CsPbBr1.5Cl1.5 has a 2.72 eV forbidden gap. The forbidden gap of ScBr3 is 3.5 eV.